Y₃Ir is a metallic conductor, and has no band gap.

LaIrSi₃ is metallic, so its band gap is 0 eV.

La₃Ir₃O₁₁ is a narrow-gap material whose band gap is 0.06 eV.

Ir₃Si₅Y₂ is metallic, so its band gap is 0 eV.

The band gap of YIr₂Si₂ is 0 eV, as it is metallic.

IrMn₃ has a band gap of 0 eV. It is a metal.